The forbidden gap is 1.2 eV for chromium(III) iodide, 1.6 eV for cadmium thiochromite (CdCr2S4), 0.9 eV for CuSnCrS4, 2.5 eV for cobalt(II) chromite (CoCr2O4), 3.28 eV for erbium chromite and 0 eV for Cr5B3.